Experimental results

## CoSb2Br2O3 (P-1)
Lab-measured results
unit cell: a = 5.306 Å, b = 7.812 Å, c = 8.063 Å

## V0.6Ti0.1Cr0.1Nb0.1Ta0.1Se2 (P-3m1)
Lab-measured results
unit cell: a = 3.456 Å, c = 6.038 Å

## Nb2GaC (P63/mmc, powder)
Lab-measured results
unit cell: a = 3.13 Å, c = 13.56 Å

## Rb (Im-3m, 90 K)
Lab-measured results
unit cell: a = 5.616 Å, 88.56 Å³ per atom

## KMnP (P4/nmm, powder, 295 K)
Lab-measured results
unit cell: a = 4.25 Å

## TiCl3 (C2/c)
Lab-measured results
unit cell: a = 6.064 Å, b = 10.57 Å, c = 11.71 Å

## SiH12N2O4F6 (C2/c)
Lab-measured results
unit cell: 8.07 Å³ per atom

## Ba2H6C4O4F (C2, 298 K)
Lab-measured results
unit cell: 14.14 Å³ per atom